| Material | Bandgap (eV) |
|---|---|
| PbGeS₃ | 2.57 |
| PbS₃Ta | 0 |
| GePb₄Se₅ | 0.35 |
| Pb0.94Ge0.06Se | 0.28 |
| CsPb2Cl1.77Br3.23 | 3.91 |
| trilead tetraoxide | 2.14 |
| Pb2.8SBr1.8I1.9 | 2.29 |
| tetracesium lead hexabromide (Cs₄PbBr₆) | 3.9 |
| CsPbBrCl₂ | 2.88 |
| PbO (tetragonal) | 1.9 |